formula	band gap (experimental) [eV]
Fe1.4Ga0.6O3 (R-3c, UV-visible absorption)	2.41